The energy gap in Na2La2Ti3O10 amounts to 3.5 eV.

SbTaO4 possesses an energy gap of about 3.7 eV.

Sb4Br2O5 is a wide-gap material. Its energy gap is 3.4 eV.

RbH3(SeO3)2 possesses an energy gap of approximately 4.84 eV.

It takes approximately 5.4 eV to lift an electron across the energy gap of Tm2O3.

The conduction band of Pb2WO5 (C2/m) lies approximately 3.9 eV above its valence band.

The energy gap of NaH4C3N3O4 is 5.06 eV.

Ba0.6Sr0.4TiO3 (Eg = 3.1 eV) is a wide-gap material.

C4H10N2O4 is an insulator with an energy gap of approximately 5.1 eV.

Another example is EuO, with an energy gap of about 1.12 eV.